Experimental results

| compound | ordered moment [μB], measured |
|---|---|
| HoNi4B (P6/mmm, powder, for Ho, 1.6 K) | 6.7 |
| CeFeAsO (P4/nmm, by neutron diffraction, on a powder, for Fe) | 0.8 |